Table 5. Energy gap of some solids
Material	Eg (eV)
TmSbPd	0.09
Na2KSb	1.0